Laboratory data

CuGeO3 (Pmma): Smallest fraction of Cu replaced by Co at which a transition to long-range antiferromagnetic order was seen, with Néel temperatures below 6 K for fractions from this one up to 0.0547 | lab-measured | value 0.0204 Co fraction of Cu sites
CuGeO3 (Pmma): Largest fraction of Cu replaced by Co at which the spin-Peierls (chain dimerisation) transition is still seen, among crystals with fractions up to 0.0547; the transition temperature falls as Co is added | lab-measured | value 0.0225 Co fraction of Cu sites